Sr2Cu(ClO)2 is a semiconductor with a band gap of 2.0 eV. For ScCuCa0.03O2, $E_g$ = 3.9 eV. The conduction band of KGd(WO4)2 lies approximately 4.3 eV above its valence band. ZnCd3O4 exhibits a band gap of around 2.8 eV.